For LaNiSn, the band gap is zero.

LaRh2 is metallic, so its band gap is 0 eV.

For LaPt2, the band gap is zero.

Na2La2Ti3O10 is a wide-gap material with a band gap of 3.5 eV.